Experimental results

NaF (Fm-3m, 898 K): Solid solubility limit of LiF in crystalline NaF at 625 °C, just below the eutectic temperature (the most LiF that dissolves at equilibrium) by measurement -> value 8 mol% LiF